Task: give the experimental result for FeAs (Pnma, at room temperature, by x-ray diffraction under pressure, on a powder).
Answer: pressure derivative of the bulk modulus 5.7